As measured, Rb3MgH5 (P4/ncc) is found to have a unit cell of a = 8.05 Å, c = 12.35 Å, 22.2 Å³ per atom.

As measured, C7H5LaO7S (P-1, 293 K) is found to have a unit cell of 11.2 Å³ per atom.

As measured, K3Pr(VO4)2 (P21/m, 299 K) is found to have a unit cell of a = 7.57 Å, b = 5.91 Å, c = 9.94 Å.

As measured, La3Sn5 (Cmcm) is found to have a unit cell of a = 10.35 Å, b = 8.29 Å, c = 10.65 Å.

As measured, Ti6O11 (P-1) is found to have a unit cell of a = 5.56 Å.

Gd5Pt2In4 (Pbam, polycrystal, 295 K) was studied experimentally, and its unit cell equals a = 8.05 Å, b = 18.2 Å.

K3BiTe3 (P213) was studied experimentally, and its unit cell equals a = 10.37 Å, 39.8 Å³ per atom.

As measured, HoFe4Cu3O12 (Pn-3, 100 K) is found to have a unit cell of a = 7.3 Å, 9.7 Å³ per atom.

As measured, Na4NpH7O9 (P-1, 293 K) is found to have a unit cell of 11.2 Å³ per atom.

As measured, Mn2FeSn (P63/mmc) is found to have a unit cell of a = 5.57 Å, c = 4.45 Å.

FeS2 (Pnnm, marcasite, Pnnm setting, 160 K) was studied experimentally, and its unit cell equals a = 4.45 Å, b = 5.43 Å, c = 3.39 Å.

As measured, La2C3 (I-43d, powder, 5 K) is found to have a unit cell of a = 8.79 Å.

As measured, Li2ZrTeO6 (R3, powder) is found to have a unit cell of a = 5.17 Å, c = 13.85 Å.

EuAl4Si2Ir (P4/mmm, 295 K) was studied experimentally, and its unit cell equals a = 4.19 Å, c = 8.27 Å, 18.2 Å³ per atom.

C7H11ClCuN2O (P-1, 293 K) was studied experimentally, and its unit cell equals 10.0 Å³ per atom.

As measured, C13H12Cl2N2OZn (P-1, 293 K) is found to have a unit cell of a = 8 Å, b = 9.38 Å, c = 11.06 Å.

Fe3GaTe2 (P63/mmc, hexagonal layered van der Waals) was studied experimentally, and its unit cell equals a = 4.07 Å, c = 16.22 Å.

Ho2TiAl3 (R-3m, powder, 295 K) was studied experimentally, and its unit cell equals a = 5.65 Å.

As measured, Nb1.0149Cr1.7979Re0.1872 (Fd-3m) is found to have a unit cell of a = 7.02 Å.

As measured, PtO2 (P63mc, powder) is found to have a unit cell of a = 3.1 Å, c = 8.32 Å.

As measured, NiPd (Fm-3m) is found to have a unit cell of a = 3.74 Å.

As measured, C3H3N5O5 (P212121, 152 K) is found to have a unit cell of a = 6.46 Å, b = 10.15 Å, c = 10.72 Å.

CaMn2Bi2 (P-3m1, trigonal La2O3-type, 296 K) was studied experimentally, and its unit cell equals a = 4.63 Å, c = 7.63 Å.

As measured, Hg3ClO (C2/c) is found to have a unit cell of 22.5 Å³ per atom.

As measured, Cs2Mn3S4 (Ibam) is found to have a unit cell of a = 5.94 Å, b = 11.49 Å, c = 14.17 Å, 26.9 Å³ per atom.

As measured, Ta5Si3 (I4/mcm) is found to have a unit cell of a = 9.88 Å, c = 5.06 Å, 15.4 Å³ per atom.

As measured, Cu0.465Ga0.43Ge0.565S2 (I-42d) is found to have a unit cell of a = 5.33 Å.

Ca4Si6Pb6Cl2O21 (P63/m) was studied experimentally, and its unit cell equals a = 10.08 Å, c = 13.27 Å, 15.0 Å³ per atom.

Cs3NdCr3O12 (C2/c) was studied experimentally, and its unit cell equals 18.9 Å³ per atom.

As measured, KNO3 (Pnma, 298 K) is found to have a unit cell of a = 6.43 Å, b = 5.41 Å, c = 9.17 Å, 16.0 Å³ per atom.

TeH8C4I2 (P21/c, 150 K) was studied experimentally, and its unit cell equals 14.8 Å³ per atom.

NiCl2C8H8N4 (I4/mmm, powder, tetragonal layered, 298 K) was studied experimentally, and its unit cell equals a = 7.04 Å, c = 10.74 Å.